Some typical values of the band gap are 3.3 eV for Sr0.95Ti0.995Cu0.005O3, 1.76 eV for strontium plumbate, 2.2 eV for iron(III) oxide (Fe₂O₃), 0.2 eV for V₅O₉, 2.96 eV for V₂Zn₃O₈, 1.8 eV for MgBi₂O₆, 4.05 eV for Bi₇O₅F₁₁, 4.0 eV for zirconium tungstate (ZrW₂O₈), 1.41 eV for gadolinium cuprate (Gd₂CuO₄) and 2.83 eV for Zn0.76Ga0.24N0.24O0.76.